Laboratory data

By experiment, one obtains for GdRh2Si2 (I4/mmm, roughly, in the antiferromagnetic phase, below 5 K, from the heat capacity, on a single crystal) a Sommerfeld coefficient of 4 mJ/(mol K²).
Measurements on CoS2 (Pa-3, from the heat capacity, on a single crystal) yield a Sommerfeld coefficient of 21 mJ/(mol K²).
Measurements on V3Ge (Pm-3n, by relaxation calorimetry, on a polycrystal) yield a Sommerfeld coefficient of 32.33 mJ/(mol K²).
By experiment, one obtains for C (P63/mmc, below 1.2 K, from the heat capacity, on natural Madagascar graphite) a Sommerfeld coefficient of 0.0138 mJ/(mol K²).
By experiment, one obtains for Pt (Fm-3m, from measured heat capacities) a Sommerfeld coefficient of 6.55 mJ/(mol K²).
By experiment, one obtains for CeIrAl4Si2 (P4/mmm, down to 0.1 K, from the heat capacity) a Sommerfeld coefficient of 50 mJ/(mol K²).
Measurements on SrCo2Al9 (P6/mmm, at low temperatures, from the heat capacity, on single crystals) yield a Sommerfeld coefficient of 4.99 mJ/(mol K²).
Measurements on CoSi (P213, at a low temperature, from the heat capacity, on a single crystal) yield a Sommerfeld coefficient of 1 mJ/(mol K²).
By experiment, one obtains for NbAs2 (C2/m, from the specific heat, on a single crystal) a Sommerfeld coefficient of 0.45 mJ/(mol K²).
Measurements on UGa5Ni (P4/mmm, at low temperatures, from the heat capacity, on a single crystal) yield a Sommerfeld coefficient of 21 mJ/(mol K²).
Measurements on ThBe13 (Fm-3c, from the heat capacity) yield a Sommerfeld coefficient of 7.1 mJ/(mol K²).